Measured properties

CuCrO2 (R-3m, of the Cr moments, rotating as a proper screw, at 5 K, by neutron diffraction, on a single crystal, for Cr) | measured | direction of the moments in the (110) plane
Ba2Cu3(ClO2)2 (I4/mmm, at 5 K, by neutron diffraction, on a powder) | measured | direction of the moments along [110]